Consider IrS2, which has a band gap of 0.9 eV.

For U3Ir, the band gap is zero.

La2CoIrO6 exhibits a band gap of 0.26 eV.

Zr3Ir is a metal (Eg = 0 eV).

Pr3IrO7 possesses a band gap of about 0.5 eV.

Na2IrO3 is a narrow-gap material. Its band gap is approximately 0.42 eV.